The bandgap of Cu2EuGeS4 (2.32 eV) is narrower than that of CuAl0.5Ga0.5O2 (2.84 eV). It takes around 2.08 eV to lift an electron across the bandgap of CuGaSSe. The accepted value for the bandgap of CuAl0.5Ga0.5Se2 is 2.21 eV.